Forbidden gap
- HgI: 2.37 eV
- CuTe2I: 1.2 eV
- Te2I: 0.69 eV
- (TaSe4)2I: 0.26 eV